| Material | Eg (eV) |
|---|---|
| Na2ZnSe2 | 2.9 |
| NaSb | 0.82 |
| Na4MgSi2Se6 | 2.85 |
| NaSbTe2 | 0.47 |